Laboratory data

## KCl (Fm-3m): Piezo-optic constant q11 at 10.6 micrometres: change of 1/n^2 for light polarised along a cube axis per unit uniaxial stress along that axis (tensile stress positive; a positive value means tension lowers the refractive index)
Experimental results
value: 4.3 1e-12 m^2/N

## KCl (Fm-3m): Piezo-optic constant q44 at 10.6 micrometres: 1/n^2 for light polarised parallel minus perpendicular to a uniaxial [111] stress, per unit stress (tensile stress positive)
Experimental results
value: -3.4 1e-12 m^2/N